For DyMo₆Se₈, the energy gap is zero.

Barium molybdate(VI)'s energy gap is 4.43 eV.

For MoH₂Te₂O₈, $E_g$ = 3.39 eV.

GaMo₃ has an energy gap of 0 eV. It is a metal.